| Compound | Band-gap energy (eV) |
|---|---|
| CsLi0.2W1.8O6 | 3.5 |
| Mo0.91W0.09Te2 | 0.98 |
| W3Re | 0 |
| OsW2 | 0 |